How wide is the band gap in lead bismuth oxybromide? It's 2.47 eV.

Bismuth dioxide (BiO2) is characterized by a band gap of around 2.0 eV.

NaBi(WO4)2 is known to have a band gap of around 3.47 eV.

The accepted value for the band gap of Tl3Bi3(PS4)4 is about 1.88 eV.

Bi2Rb is metallic, so its band gap is 0 eV.

Bi3Fe is metallic, so its band gap is 0 eV.